| Crystal | Band gap (eV) |
|---|---|
| tungsten trioxide | 2.7 |
| barium calcium tungstate (Ba2CaWO6) | 3.6 |
| RbWTaO6 | 3.8 |
| OsW2 | 0 |